Energy gap
- zinc indium selenide (ZnIn2Se4): 1.82 eV
- LiMo6Se8: 0 eV
- Ag2BaGeSe4: 1.57 eV
- CuCd2InSe4: 1.05 eV
- Pb2V2Se2O11: 2.39 eV
- ZnSe0.91Te0.09: 2.42 eV
- In4SnSe4: 1.6 eV
- Zn5CdSe6: 2.43 eV
- AgPbBiSe3: 0.48 eV
- K0.8Fe1.6Se2: 0.5 eV